Nb5SiB2 is a metal (Eg = 0 eV). Eg(Ru2Si3 (orthorhombic)) = 1.08 eV. Be2SiO4 possesses a bandgap of 8.5 eV. With a bandgap of about 1.17 eV, Ba0.928Ca0.072Si2 is a semiconductor. Cu2.07Zn1.06Ge0.86Si0.10Se4 and Ce2SiS5 have bandgaps of 1.36 and 2.34 eV, respectively. URu2Si2 is a metallic conductor, and has no bandgap. LaPtSi has no bandgap: it is a metal. Going from Os2Si3 to Cu6Si6O24H12, the bandgap rises from 2.3 eV to 3.8 eV.